What is the bandgap of cobalt digermanide (CoGe2)? It has none, as it is a metal. Eu2ZnGe2S6O's bandgap is 2.35 eV.